Na0.35K0.65AsSe2 is a semiconductor whose energy gap is about 2.01 eV.

The valence and conduction bands of Pb0.975Na0.025Se0.5S0.25Te0.25 are separated by 0.28 eV.

Na2Ga2SiS6 possesses an energy gap of around 3.93 eV.

Consider Na2MoO4, which has an energy gap of 4.57 eV.

For Na3VS4, E_g = 2.1 eV.

Na6CdS4 is a semiconductor with an energy gap of about 2.92 eV.